The band gap is 1.93 eV for SrZnSiSe4, 2.48 eV for Zn0.05Cd0.95S, 7.0 eV for zinc difluoride (ZnF2), 3.9 eV for K2ZnS2, 0 eV for CeZn, 3.0 eV for Na6ZnSe4, 6.53 eV for NH4Zn2BO3Cl2, 3.3 eV for zinc germanium nitride, 1.47 eV for Cu2ZnSiTe4 and 3.23 eV for Zn2InGaO5.